Lutetium(III) nitride exhibits a band gap of about 1.6 eV.

Lutetium orthovanadate (LuVO4)'s band gap is around 3.8 eV.

The band gap is 2.06 eV in LuFeO3, against 1.1 eV in lutetium manganite (LuMnO3).